| Material | Gap (eV) |
|---|---|
| La5As2S9Cl3 | 2.87 |
| WO2Cl2 | 2.8 |
| Cs2LiYCl6 | 7.5 |
| NbS2Cl2 | 1.89 |